Consider YPdBi, which has a bandgap of approximately 0.1 eV. The conduction band of YMn2O5 lies 1.21 eV above its valence band. YCoC is metallic, so its bandgap is 0 eV. The bandgap of YV2Al20 is 0 eV, as it is metallic.